Band gap
- RbBe₂BO₃F₂: 8.18 eV
- OsB₂: 0 eV
- HoB₆: 0 eV
- BaZnBO₃F: 5.56 eV
- CH₆BF₄N₃: 6.42 eV
- YbB₆: 0.3 eV
- BP: 2.0 eV
- NH₄Be₂BO₃F₂: 8.12 eV
- Ba₂Mn₂Sb₂O: 0.59 eV
- BaSe: 3.7 eV